Some typical values of the band gap are 8.0 eV for dilithium oxide (Li₂O), 2.54 eV for Bi₁₂O₁₅Cl₆, 2.5 eV for europium orthosilicate, 0.87 eV for Ca₃SiO, 4.6 eV for neodymia (Nd₂O₃) and 2.1 eV for ytterbium ferrite.